Experimental results

- CuFeInSe3 (P-42c): unit cell (experimental) a = 5.776 Å, c = 11.598 Å
- CdH3C4S2N3 (Pbca, 200 K): unit cell (experimental) a = 8.975 Å, b = 14.299 Å, c = 13.094 Å, 16.16 Å³ per atom
- AgBiS2 (P-3m1, powder): unit cell (experimental) a = 4.066 Å, c = 18.958 Å
- BaVO3 (Pm-3m, 295 K): unit cell (experimental) a = 3.943 Å
- NaYbB4H16 (Cmcm, 293 K): unit cell (experimental) a = 8.438 Å, b = 12.057 Å, c = 9.057 Å, 10.47 Å³ per atom
- RbUO3 (Pm-3m): unit cell (experimental) a = 4.322 Å, 16.15 Å³ per atom
- SrCuSi4O10 (P4/ncc, 298 K): unit cell (experimental) a = 7.37 Å, c = 15.6 Å, 13.24 Å³ per atom
- Sm4CdNi (F-43m, powder): unit cell (experimental) a = 13.689 Å
- Mo0.8Ta0.2S2 (P63/mmc): unit cell (experimental) a = 3.197 Å, c = 12.32 Å
- TeAsI3F6 (P21/c): unit cell (experimental) 25.05 Å³ per atom
- Ge0.961Sn0.039 (Fd-3m, 29 nm, 295 K): unit cell (experimental) a = 5.689 Å
- Bi0.51Sb1.49S3 (Pnma): unit cell (experimental) a = 11.26 Å, b = 3.87 Å, c = 11.21 Å
- DyMgSn (I4/mmm, powder): unit cell (experimental) a = 4.37 Å, c = 15.826 Å
- CaPH5O6 (Cc, 225 K): unit cell (experimental) 9.41 Å³ per atom
- Mn4Al11 (P-1): unit cell (experimental) 14.45 Å³ per atom
- Ti5TlSe8 (C2/m): unit cell (experimental) 21.22 Å³ per atom